[lab-measured] Gd0.75Y0.25VO4 (I41/amd): unit cell = a = 7.164 Å, c = 6.315 Å
[lab-measured] H12C6NO5F3 (P21/c, 293 K): unit cell = 8.71 Å³ per atom
[lab-measured] CsGaP3HO10 (C2, 295 K): unit cell = 14.22 Å³ per atom
[lab-measured] TbMnO3 (Pnma, orthorhombic distorted perovskite, Pbnm setting, 300 K): unit cell = a = 5.293 Å, b = 5.838 Å, c = 7.403 Å
[lab-measured] CaSn2Ir (Cmcm): unit cell = a = 4.295 Å, b = 10.795 Å, c = 7.586 Å
[lab-measured] BaCo2P2 (I4/mmm, powder, ThCr2Si2-type tetragonal): unit cell = a = 3.806 Å, c = 12.412 Å
[lab-measured] FePH4O6 (P21/c): unit cell = 9.51 Å³ per atom
[lab-measured] Ba2LiReO6 (Fm-3m): unit cell = a = 8.121 Å
[lab-measured] CdGeO3 (R-3): unit cell = a = 5.099 Å, c = 14.932 Å
[lab-measured] CeFeAsO (P4/nmm, powder): unit cell = a = 4.001 Å, c = 8.655 Å
[lab-measured] Cu0.75Mn0.25SeO3 (Pnma, 295 K): unit cell = a = 5.977 Å, b = 7.51 Å, c = 5.231 Å
[lab-measured] AgCSO3F3 (R-3, 100 K): unit cell = a = 5.312 Å, c = 32.66 Å, 14.78 Å³ per atom
[lab-measured] Rb2B10H6O19 (P-1): unit cell = 10.92 Å³ per atom
[lab-measured] MnH15N6Cl5 (P21/c, 293 K): unit cell = 10.70 Å³ per atom
[lab-measured] Ag2In2GeSe6 (Cc): unit cell = a = 12.692 Å, b = 7.492 Å, c = 12.644 Å
[lab-measured] C8H8O3 (P-1, 120 K): unit cell = 9.55 Å³ per atom
[lab-measured] Be2BH3O5 (P3): unit cell = a = 4.434 Å, c = 5.334 Å
[lab-measured] LaNi0.9Cr0.1O3 (R-3c, 298 K): unit cell = a = 5.475 Å, c = 13.199 Å
[lab-measured] MgCr2O4 (Cmcm, powder): unit cell = a = 2.851 Å, b = 9.489 Å, c = 9.679 Å
[lab-measured] Sc2Cu2O5 (Pna21): unit cell = a = 10.452 Å, b = 3.22 Å, c = 12.041 Å, 11.26 Å³ per atom
[lab-measured] UFeSi (Pnma): unit cell = a = 6.996 Å, b = 4.06 Å, c = 6.856 Å, 16.23 Å³ per atom
[lab-measured] GdSn2 (Cmcm, polycrystal): unit cell = a = 4.431 Å, b = 16.408 Å, c = 4.325 Å
[lab-measured] Li2.2As0.2Se0.8 (Fm-3m): unit cell = a = 6.016 Å
[lab-measured] TiNi2Sn (Fm-3m, powder, full-Heusler cubic): unit cell = a = 6.095 Å
[lab-measured] Sr2ScFeAsO3 (P4/nmm): unit cell = c = 15.809 Å
[lab-measured] Tb2Rh3Ga (R-3m, polycrystal): unit cell = c = 11.841 Å
[lab-measured] K3Na2SnAs3 (Cmce): unit cell = a = 20.435 Å, b = 6.82 Å, c = 15.351 Å, 29.71 Å³ per atom
[lab-measured] RbGdS2 (R-3m, 293 K): unit cell = a = 4.097 Å, c = 22.874 Å, 27.71 Å³ per atom
[lab-measured] NaInSSe (R-3m, powder): unit cell = a = 3.883 Å, c = 20.405 Å
[lab-measured] Cs3H(SeO4)2 (C2/m, 295 K): unit cell = a = 10.903 Å, b = 6.39 Å, c = 8.452 Å
[lab-measured] LaVGe3 (P63/mmc, polycrystal): unit cell = a = 6.259 Å, c = 5.699 Å
[lab-measured] Yb2Ti2O7 (Fd-3m, 293 K): unit cell = a = 10.034 Å, 11.48 Å³ per atom